Measured properties

compound & method & value [at.%] \\
\hline
Te (P3221): Solid solubility of Sb in trigonal tellurium: average Sb content dissolved in the Te lattice when 2 at.% Sb is added, the excess separating as Sb2Te3 & experiment & 0.03 \\
SnPd3 (Pm-3m, polycrystal): Solubility limit of Cu in Pd3Sn at 500 °C, in % of all atoms: the Cu content of the Pd3Sn phase (Pd74.3Cu1.8Sn23.9) in equilibrium with the ternary Pd-Cu-Sn phases τ1 and τ2 (Pd2CuSn type). Whether Cu sits on Sn or Pd sites was not determined & experiment & 1.8 \\